For SiSbTe3, Eg = 0.6 eV.

For Zn0.1Cd0.9Te0.1S0.9, the energy gap is around 2.16 eV.

Eg(cesium hexaiodotellurate(IV) (Cs2TeI6)) = 1.5 eV.

It takes 0.63 eV to lift an electron across the energy gap of samarium monotelluride (SmTe).